formula & method & unit cell \\
\hline
TiGe1.873Al0.127 (Fddd) & experiment & a = 8.615 Å, b = 5.031 Å, c = 8.804 Å \\
Nd2S3O12 (C2/c) & experiment & 13.85 Å³ per atom \\
K3Na8FeH12S6N2O36 (R-3) & experiment & a = 10.898 Å, c = 24.989 Å, 12.60 Å³ per atom \\
K2Gd2As2Se9 (Pnma, 292 K) & experiment & a = 17.184 Å, b = 8.374 Å, c = 22.619 Å, 27.12 Å³ per atom \\
Cr2Se3 (R-3) & experiment & a = 6.25 Å, c = 17.28 Å, 19.49 Å³ per atom \\
Na2Ti2Sb2O (I4/mmm) & experiment & a = 4.144 Å, c = 16.561 Å \\
NpSeO5 (P21/m, 296 K) & experiment & a = 4.25 Å, b = 9.222 Å, c = 5.384 Å \\
Sr0.95Bi0.05Zn0.025Ti0.975O3 (Pm-3m, cubic perovskite, 300 K) & experiment & a = 3.905 Å \\
KPrP4O12 (P21, 296 K) & experiment & 13.73 Å³ per atom \\
Pb0.951Cd0.049Te (Fm-3m) & experiment & a = 6.443 Å \\
KYGeS4 (P21, 293 K) & experiment & a = 6.428 Å, b = 6.641 Å, c = 8.612 Å \\
TbGa2Co3 (P6/mmm) & experiment & a = 8.813 Å, c = 4.063 Å \\
ReO3 (Pm-3m) & experiment & a = 3.734 Å, 13.02 Å³ per atom \\
RbClO4 (F-43m) & experiment & a = 7.65 Å, 18.65 Å³ per atom \\
Y5Si3 (P63/mcm, polycrystal) & experiment & a = 8.409 Å, c = 6.342 Å \\
YMnO3 (Pnma) & experiment & a = 5.85 Å, b = 7.36 Å, c = 5.26 Å \\
ScSiNi (Pnma) & experiment & a = 6.38 Å, b = 4.02 Å, c = 6.93 Å, 14.81 Å³ per atom \\
ErHg (Pm-3m) & experiment & a = 3.645 Å, 24.21 Å³ per atom \\
Sr2Fe0.25Ni0.75Te0.91O6 (C2/m, 295 K) & experiment & b = 5.599 Å \\
K2Zr2NiH12O6F12 (P21/c, 296 K) & experiment & 11.11 Å³ per atom \\
C7H3NS (P1) & experiment & 10.49 Å³ per atom \\
MnSb2O6 (P321, trigonal chiral P321, 50 K) & experiment & a = 8.784 Å, c = 4.724 Å \\
CuIn0.96Zn0.04Te2 (I-42d) & experiment & a = 6.216 Å, c = 12.397 Å \\
Nb4SiSb2 (I4/mcm, powder, tetragonal V4SiSb2-type, 300 K) & experiment & a = 10.369 Å, c = 4.919 Å \\
Nd0.9Gd0.1AlO3 (R-3c, 295 K) & experiment & a = 5.317 Å, c = 12.899 Å \\
La2GeI2 (P-3m1) & experiment & a = 4.45 Å, c = 10.868 Å \\
K2TaAgS4 (Fddd) & experiment & a = 5.929 Å, b = 13.197 Å, c = 22.645 Å, 27.69 Å³ per atom \\
UCr2Si2 (I4/mmm) & experiment & a = 3.913 Å, c = 10.507 Å, 16.09 Å³ per atom \\
Ag0.572Pd0.428 (Fm-3m, 134 nm) & experiment & a = 3.997 Å \\
MgNi3C0.906 (Pm-3m, 295 K) & experiment & a = 3.8 Å \\
Ca0.8La0.2Ti0.8Fe0.2O3 (Pnma) & experiment & a = 5.462 Å, b = 7.686 Å, c = 5.42 Å \\
YMnO3 (P63cm, hexagonal, 300 K) & experiment & a = 6.138 Å, c = 11.405 Å \\